Values from experiment

composition	value (measured) [cm-1]
WS2 (P63/mmc, film, 1 layer): Wavenumber of a new Raman mode (J2) that appears in heavily V-doped monolayer WS2, absent in the undoped sheet and strongest where about 33% of W is replaced by V	210